La5Cu6.33O4S7
Bandgap: 2.0 eV

La3AsS5Br2
Bandgap: 2.83 eV

LaOBr
Bandgap: 5.35 eV

Sr0.97La0.03TiO3
Bandgap: 3.12 eV

La2Mo3O12
Bandgap: 3.6 eV

CaLa4Ti4O15
Bandgap: 3.79 eV